EuAl2Ge2 (P-3m1, 300 K) | experimental | heat capacity 124 J/(mol K)
Ga2Ru (Fddd, polycrystal, 300 K) | experimental | heat capacity 72 J/(mol K)